Some typical values of the band gap are 1.87 eV for Cd2P3Cl, 4.42 eV for Rb2SnCl6, 2.5 eV for CsTl0.9Cl3 and 1.14 eV for Y2Cl3.